The valence and conduction bands of Cs2NaY0.997Ce0.003Br6 are separated by about 6.16 eV.

Sodium β-alumina (NaAl11O17) is characterized by a band gap of 6.0 eV.

Cesium sodium indium chloride is known to have a band gap of 4.9 eV.

For Na6Cd7S10, Eg = 2.62 eV.